Experimental results

LiNbS2 (P63/mmc) by measurement -> unit cell a = 3.33 Å, c = 12.9 Å, 15.5 Å³ per atom